Reported measurements

| compound | unit cell, lab-measured |
|---|---|
| DyPdBi (F-43m, powder, 300 K) | a = 6.634 Å |
| Zr3PbC2 (P63/mmc, polycrystal) | a = 3.377 Å, c = 20.007 Å |
| NbFeF6 (R-3) | a = 5.394 Å, c = 14.146 Å, 14.85 Å³ per atom |
| MgPb2WO6 (Pnma) | a = 11.444 Å, b = 7.904 Å, c = 5.704 Å, 12.90 Å³ per atom |
| ScSnPd2 (Fm-3m, powder) | a = 6.509 Å |
| C3H3O4 (C2/c, 223 K) | 8.61 Å³ per atom |
| TaCrP (Pnma, powder) | a = 6.234 Å, b = 3.503 Å, c = 7.377 Å |
| Ba3AlS4Cl (Pnma, 296 K) | a = 12.226 Å, b = 9.533 Å, c = 8.434 Å, 27.31 Å³ per atom |